Laboratory data

- Pu (P21/m): Heat absorbed when monoclinic (P21/m) alpha-Pu turns to beta-Pu on heating at 126 degC; only the first of the three steps from alpha to fcc delta-Pu, and of the five to bcc epsilon-Pu (positive is endothermic): value (experimental) 15.43 J/g